CeIr₂Si₂ has no band gap: it is a metal. What is the band gap of CeRu₃B₂? It has none, as it is a metal. What is the band gap of CeSn₃? It has none, as it is a metal. What is the band gap of CaCd₂P₂? It is around 1.58 eV. The valence and conduction bands of cadmium chromium selenide (CdCr₂Se₄) are separated by 1.3 eV. The band gap of CuCd₂InSe₄ is around 1.05 eV. The accepted value for the band gap of cesium cadmium chloride (CsCdCl₃) is 4.75 eV. CsCdYSe₃ is known to have a band gap of 2.54 eV. E_g(Cd0.95Be0.05Te) = 1.64 eV. Zn0.07Cd0.93S is known to have a band gap of about 2.5 eV.